Measured properties

Nb0.37V0.63Se2 (P-3m1, 295 K) by measurement -> unit cell c = 6.155 Å